Table 8. Bandgap of some solids
Material	$E_g$ (eV)
BaSiN₂	4.1
BaHgGeSe₄	2.49
barium zirconium sulfide (BaZrS₃)	1.81
BaScCuS₃	2.06